Table 7. Gap of some solids
Material	$E_g$ (eV)
erbium(III) sulfide	2.58
PbGa2S4	2.38
KCuLa2S6	2.4
platinous sulfide (PtS)	0.64
copper manganese tin sulfide	1.59
Cu2PbGeS4	1.55
MnTa4S8	0
GeS0.63Se0.37	1.42
BaCeCuS3	1.8
MgY6Si2S14	2.26